| Compound | Band gap (eV) |
|---|---|
| MnSb2Se4 | 0.31 |
| GaS0.37Se0.63 | 2.24 |
| Ga0.85In0.15Se | 1.89 |
| Tl4GeSe4 | 1.6 |
| PbSe | 0.27 |
| AgIn5Se8 | 1.1 |
| HgCr2Se4 | 0.84 |
| ZnCd2Se3 | 1.99 |
| Mg2GeSe4 | 2.02 |
| Tl6SeI4 | 1.86 |